The band gap is 1.04 eV for Cs₂TiBr₂I₄, 2.77 eV for Cs₂BiAgCl₆, 2.88 eV for Cs3Sb0.48Bi1.52Cl9, 6.46 eV for Cs2NaLu0.995Ce0.005Br6, 3.1 eV for CsMoO₃(IO₃), 2.4 eV for CsCdCeSe₃, 2.44 eV for Cs₂Sn₂S₆, 0.72 eV for Cu₃YTe₃, 1.24 eV for TaCuS₃ and 0 eV for Al₂Cu.